| Crystal | Band-gap energy (eV) |
|---|---|
| IrAsSb | 0.4 |
| Ir4Sc5Si10 | 0 |
| bismuth iridate (Bi2Ir2O7) | 0 |
| iridium diarsenide (IrAs2) | 1.0 |